The forbidden gap in Na0.3K0.7Ag2PS4 amounts to 2.89 eV. Take the forbidden gap of Cs2NaVCl6 to be 2.64 eV.